For HfS1.6Se0.4, the bandgap is around 1.73 eV.

Copper zinc germanium selenide (Cu2ZnGeSe4)'s bandgap is 1.63 eV.

Take the bandgap of palladium monoselenide (PdSe) to be approximately 0.2 eV.

With a bandgap of around 1.8 eV, K3AgSn3Se8 is a semiconductor.